- IrTe2 (C2/m, at low temperatures, from the heat capacity, on a polycrystal): Sommerfeld coefficient (experimental) 1.8 mJ/(mol K²)
- Zr5Sn3 (P63/mcm, from the heat capacity, on a polycrystal): Sommerfeld coefficient (experimental) 14 mJ/(mol K²)